For Y2Ni7, the band gap is zero. It takes about 3.86 eV to lift an electron across the band gap of Sr2Ni0.4Zn0.6TeO6. LaNiO3 is a metal, with no band gap. For CeNiIn4, the band gap is zero. Sc3NiC4 has a band gap of 0 eV. It is a metal. CsNi2Se2 has a band gap of 0 eV. It is a metal. Y3Ni has no band gap: it is a metal. The accepted value for the band gap of CsNiI3 is about 1.47 eV. Ni3Ga is a metal, with no band gap. What is the band gap of SrNiSn3? It has none, as it is a metal.